Nb3As is a metallic conductor, and has no band gap. For CuNb2O6, the band gap is approximately 1.9 eV. DyNbO4 is characterized by a band gap of 4.93 eV. NbI5 exhibits a band gap of around 1.0 eV.